Measured properties

compound, source, unit cell
Na0.62Li0.38VO3 (C2/c), experimental, "a = 10.228 Å, b = 9.15 Å, c = 5.85 Å"
Ba3TiS5 (I4/mcm), experimental, "a = 8.465 Å, c = 13.767 Å, 27.40 Å³ per atom"
"Zn0.94Co0.06S (P63mc, nanostructure, 295 K)", experimental, a = 3.84 Å
"TlUF6 (C2/m, powder, 295 K)", experimental, b = 8.043 Å
"Na3Fe2SbO6 (C2/m, powder, 298 K)", experimental, "a = 5.373 Å, b = 9.298 Å, c = 5.709 Å"
Sr3Ge2As4 (P21/c), experimental, "a = 7.625 Å, b = 18.514 Å, c = 7.47 Å"
FeVO4 (Cmcm), experimental, "a = 5.628 Å, b = 8.272 Å, c = 6.112 Å"
U0.9Lu0.1O2 (Fm-3m), experimental, a = 5.44 Å
Rb2LiGaF6 (R-3m), experimental, a = 5.863 Å
YbPaO4 (Fm-3m), experimental, a = 5.331 Å
"NbCr2 (Fd-3m, polycrystal)", experimental, a = 6.991 Å
"NaCO2 (P21/c, 140 K)", experimental, 11.71 Å³ per atom
KCr0.25Al0.75As2O7 (P-1), experimental, "a = 6.243 Å, b = 6.349 Å, c = 8.153 Å"
"Nd2(Zn2Ge)3 (P-62m, powder)", experimental, "a = 7.638 Å, c = 4.082 Å"
AlAg4 (Fm-3m), experimental, a = 4.062 Å
"NaF (Fm-3m, 341 K)", experimental, "a = 4.64 Å, 12.49 Å³ per atom"
NaWO3 (Pm-3m), experimental, "a = 3.85 Å, 11.41 Å³ per atom"
Li14Cr2N8O (P-3), experimental, "a = 5.834 Å, c = 8.283 Å, 9.76 Å³ per atom"
BIrPd (Fdd2), experimental, "a = 8.771 Å, b = 10.131 Å, c = 6.621 Å, 12.26 Å³ per atom"
AlNi (Pm-3m), experimental, a = 2.887 Å
"Cu2SnTe3 (Imm2, powder)", experimental, c = 6.043 Å
InGa(CuTe2)2 (I-42d), experimental, "a = 6.1 Å, c = 12.2 Å"
NbFe6Ge6 (P6/mmm), experimental, "a = 5.01 Å, c = 8.013 Å, 13.40 Å³ per atom"
SiO2 (P6/mmm), experimental, "a = 13.783 Å, c = 11.19 Å, 18.05 Å³ per atom"